Going from BaSn2S5 to K2ZnS2, the bandgap rises from 2.35 eV to 3.9 eV. For Cs2Hg6S7, Eg = 1.63 eV. PtS is a semiconductor with a bandgap of 0.64 eV. SnS1.2Se0.8 is a semiconductor. Its bandgap is 1.71 eV. Another example is Cu2SrGeS4, with a bandgap of 2.8 eV.